The accepted value for the band gap of tristrontium magnesium disilicate (Sr3MgSi2O8) is 5.96 eV.

The band gap of strontium pyroniobate (Sr2Nb2O7) is 3.9 eV.

Consider Sr0.95Ti0.995Cu0.005O3, which has a band gap of about 3.3 eV.

SrGeOSe2 possesses a band gap of 3.16 eV.

What is the band gap of Sr3SiO? It is around 0.84 eV.

E_g(strontium hexaboride (SrB6)) = 1.0 eV.

Strontium gallate (SrGa2O4) possesses a band gap of around 4.7 eV.

SrCdSiS4 is a wide-gap material. Its band gap is around 3.61 eV.

What is the band gap of Sr3Sc2Cu2Se2O5? It is about 2.9 eV.

For Sr3SbN, the band gap is approximately 1.15 eV.